| Compound | E_g (eV) |
|---|---|
| YRuO3 | 0.07 |
| La2Mn2Se2O3 | 1.38 |